Measured properties

formula	unit cell (measured)
InSbO4 (P42/mnm)	a = 4.74 Å, c = 3.215 Å
Ca3MgSi2O8 (P21/c)	11.68 Å³ per atom
Na2B2Se7 (C2/c)	23.54 Å³ per atom
LiF (Fm-3m)	a = 4.028 Å, 8.17 Å³ per atom